The valence and conduction bands of CaMg₂N₂ are separated by around 3.2 eV. The band gap of CaMnO₃ is 1.55 eV. Ca₃Ge₁₃Rh₄ has no band gap: it is a metal. Ca is a metal, with no band gap. Ca₂Ge₇O₁₆ ($E_g$ = 5.5 eV) is an insulator. The conduction band of CsCa₂Nb₃O₁₀ lies 3.65 eV above its valence band.